Reported measurements

formula & method & magnetic order \\
\hline
Ba3CoTa2O9 (P-3m1, powder, hexagonal (trigonal) triple perovskite) & experiment & antiferromagnetic \\
ErCo2Ge2 (I4/mmm, of the Er moments, on a polycrystal, at low temperature, for Er) & experiment & antiferromagnetic \\
Fe3H6KO14S2 (R-3m, k = (0, 0, 3/2), by neutron diffraction, on a powder, at low temperature) & experiment & antiferromagnetic \\
La0.8Sr0.2MnO3 (R-3c, rhombohedral perovskite) & experiment & ferromagnetic \\
BiCePt (F-43m, type I, k = (1, 0, 0), at low temperature) & experiment & antiferromagnetic \\
NdTe3 (Cmcm, from the magnetic susceptibility, on a single crystal) & experiment & antiferromagnetic \\
Sr2Cr3As2O3 (P4/mmm, powder, tetragonal layered oxide arsenide, 10 K) & experiment & antiferromagnetic \\
Sr2CrO3FeAs (P4/nmm, of the Cr moments, down to 1.8 K, by magnetic susceptibility, on a polycrystal, for Cr) & experiment & antiferromagnetic \\
ErAl3 (R-3m, by magnetic measurements, on a single crystal, at low temperature) & experiment & antiferromagnetic \\
Ni2SnU2 (P4/mbm, of the U moments, with k = (0, 0, 1/2), at 5 K, by neutron diffraction, on a single crystal, for U) & experiment & antiferromagnetic \\
CeRuPO (P4/nmm, tetragonal ZrCuSiAs type, 2 K) & experiment & ferromagnetic \\
La3Ni2O7 (Cmcm, a spin-density wave, by nuclear magnetic resonance, on a single crystal, at low temperature) & experiment & antiferromagnetic \\
Lu(FeGe)6 (P6/mmm, on a polycrystal) & experiment & antiferromagnetic \\
SrIrO3 (C2/c, down to 1.7 K, by magnetic susceptibility and heat capacity, on a single crystal) & experiment & none \\
CoCr2Se4 (C2/m, by magnetic susceptibility) & experiment & antiferromagnetic \\
O6RhSr4 (R-3c, at 3 K, by neutron diffraction, on a polycrystal) & experiment & antiferromagnetic \\